{"formula": "GaSe (P-6m2, epsilon (2H) layered polytype, 294 K): E'' 208.7 cm-1 mode, dlnv/dP", "source": "measured", "value [1e-2/GPa]": 2.06}
{"formula": "GaSe (P-6m2, epsilon (2H) layered polytype, 294 K): E'(TO), dlnv/dP", "source": "measured", "value [1e-2/GPa]": 1.76}